Measured properties

Researchers measured Ni0.8Cu0.2Fe2O4 (Fd-3m) and found that its unit cell is a = 8.33 Å.
When BiF3 (Fm-3m, 295 K) is measured, the unit cell is a = 5.79 Å, 12.1 Å³ per atom.
When Y0.784Lu0.196Bi0.02VO4 (I41/amd) is measured, the unit cell is a = 7.11 Å, c = 6.29 Å.
Researchers measured C10H11NTe (P-1, 294 K) and found that its unit cell is 11.2 Å³ per atom.
Researchers measured LiAuF6 (R-3, powder, 299 K) and found that its unit cell is a = 5 Å, c = 13.72 Å.
Researchers measured C16H14K2N6O5 (C2, 293 K) and found that its unit cell is 11.1 Å³ per atom.
Researchers measured MoO3 (Pnma) and found that its unit cell is a = 13.86 Å, b = 3.7 Å, c = 3.96 Å, 12.7 Å³ per atom.
Researchers measured YTiGe (P4/nmm, powder) and found that its unit cell is a = 4.03 Å, c = 7.6 Å.
Researchers measured NaFeAs (P4/nmm, tetragonal 111-type) and found that its unit cell is a = 3.95 Å.
When Nd2Zr2O7 (Fd-3m, powder, cubic pyrochlore, 300 K) is measured, the unit cell is a = 10.69 Å.
Researchers measured Sc5Re24 (I-43m) and found that its unit cell is a = 9.65 Å, 15.5 Å³ per atom.
Researchers measured ZnH8(N2Cl)2 (C2/m) and found that its unit cell is a = 8.99 Å, b = 7.92 Å, c = 4.13 Å.
Researchers measured PrCoAsO (P4/nmm) and found that its unit cell is a = 4 Å, c = 8.34 Å.
Researchers measured ZnH6C4O6 (P21/c, 298 K) and found that its unit cell is 9.1 Å³ per atom.
When Na2Ti2Si4O13 (C2/c) is measured, the unit cell is 13.0 Å³ per atom.
Researchers measured CaP2O6 (Cc, 296 K) and found that its unit cell is 13.1 Å³ per atom.
When ErRh3B (Pm-3m, polycrystal) is measured, the unit cell is a = 4.15 Å.
Researchers measured H7C6O3F (P212121, 150 K) and found that its unit cell is a = 7.22 Å, b = 8.77 Å, c = 9.5 Å, 8.8 Å³ per atom.
When CsBH4 (Fm-3m, powder, 295 K) is measured, the unit cell is a = 7.41 Å.
When CrSb (P63/mmc, hexagonal NiAs-type) is measured, the unit cell is c = 5.47 Å.
Researchers measured LaTiNO2 (Imma, 300 K) and found that its unit cell is a = 5.57 Å, b = 7.88 Å, c = 5.6 Å.
When Al1.02Fe0.834Cu0.146 (Pm-3m) is measured, the unit cell is a = 2.92 Å.
Researchers measured CeVO4 (I41/amd, powder, zircon) and found that its unit cell is a = 7.38 Å, c = 6.49 Å.
When Ni2B (I4/mcm) is measured, the unit cell is a = 4.98 Å, c = 4.24 Å, 8.8 Å³ per atom.